LiMgP possesses a band gap of around 2.43 eV. KAgPSe3 is a semiconductor whose band gap is about 2.39 eV. Li3InP2 is a semiconductor with a band gap of around 1.99 eV. Consider boron thiophosphate (BPS4), which has a band gap of about 3.3 eV.